Experimental results

formula & method & value [A^3 per formula unit] \\
\hline
GeTe (R3m): Ambient-pressure volume per formula unit of the rhombohedral phase with 20% of the Te replaced by Se, down from 53.55 cubic angstroms in pure GeTe & experiment & 51.8 \\